Another example is BaCuTeF, with a band gap of 2.3 eV. BaFe2S3 and Ba2TeO have band gaps of 0.16 and 2.93 eV, respectively. BaZn(SeO3)2 is known to have a band gap of 3.8 eV. The band gap of Na2Ba6Si46 is 0 eV, as it is metallic. It takes 1.77 eV to lift an electron across the band gap of Ba3In2Cu2S2O5. E_g(Li2BaGeSe4) = 2.4 eV. Li2BaSnS4 (E_g = 3.07 eV) is a wide-gap material. The accepted value for the band gap of BaZr0.999Bi0.001O3 is 4.9 eV. BaCr2As2 is metallic, so its band gap is 0 eV.